UFe6Ga6 (Immm, at 5 K, by magnetisation, on a single crystal) by measurement -> net moment 12.3 μB per formula unit
MnSb (P63/mmc) by measurement -> net moment 3.6 μB per formula unit
CeNi4Mn (F-43m, at 2 K, by magnetisation measurements) by measurement -> net moment 4.94 μB per formula unit
K4Fe3F12 (R-3m, at 10 K, by magnetisation and neutron diffraction, on a powder) by measurement -> net moment 5.41 μB per formula unit
Mn5SiC (Cmc21, at 3 K, by magnetisation measurements, on a powder) by measurement -> net moment 2.1 μB per formula unit
Ba2FeMoO6 (Fm-3m, give or take 0.1, with Fe on 1.5% of the Mo sites, at 5 K, by SQUID magnetometry, on a polycrystal) by measurement -> net moment 3.9 μB per formula unit
EuCu5 (P6/mmm, along c, at 2 K, by magnetisation measurements, on a single crystal) by measurement -> net moment 7 μB per formula unit
Fe3Ge (P63/mmc, by magnetisation measurements) by measurement -> net moment 6 μB per formula unit
USbTe (P4/nmm, along c, at 2 K, by magnetisation, on a single crystal) by measurement -> net moment 1.93 μB per formula unit
LaCo13 (Fm-3c, from the saturation induction) by measurement -> net moment 20.28 μB per formula unit
Mn3AlC (Pm-3m, extrapolated to 0 K, from the saturation magnetisation, on an induction-melted alloy) by measurement -> net moment 3.6 μB per formula unit
GdPtMg (P-62m) by measurement -> net moment 7.22 μB per formula unit